LiAg3(RuO3)2 is characterized by a bandgap of approximately 0.1 eV. AgGa0.5In0.5Se2 (E_g = 1.4 eV) is a semiconductor. AgAlS2 exhibits a bandgap of 3.13 eV. Ba2CoO2Ag2Se2 possesses a bandgap of around 1.49 eV. AgBiO3 is known to have a bandgap of 0.87 eV. Ag2S (monoclinic)'s bandgap is approximately 1.0 eV.